How wide is the band gap in Ba3GeTeS4? It's 2.5 eV.

Pb0.8Sn0.2Te has a wider band gap (0.2 eV) than Pb0.94Sn0.06Se0.94Te0.06 (0.16 eV).

It takes about 2.95 eV to lift an electron across the band gap of Na2Te3Mo3O16.